The band gap of PrO2 is 2.0 eV. The band gap of Nd2SO2 is about 4.28 eV. The band gap in Sr2Ta2O7 amounts to approximately 4.6 eV. How wide is the band gap in Er2Ti2S2O5? It's 1.94 eV. KY(WO4)2 is characterized by a band gap of 4.3 eV. The band gap in MgWO4 amounts to 4.06 eV.